The band gap of Li2SrGeS4 is approximately 3.75 eV.

The band gap of Sr5Ta4O15 is 4.75 eV.

Sr2SnSe3F2 is a semiconductor with a band gap of 2.24 eV.

With a band gap of 1.8 eV, MgSrSnSe4 is a semiconductor.

Sr5Nb4O15's band gap is about 4.04 eV.

For SrBi2Nb2O9, the band gap is 3.43 eV.

E_g(SrCu2O2) = 3.3 eV.

The band gap in SrAl12O19 amounts to 7.6 eV.

Sr2IrO4 is a semiconductor. Its band gap is 0.62 eV.

The band gap of Ba1.25Sr0.75ZnWO6 is approximately 3.34 eV.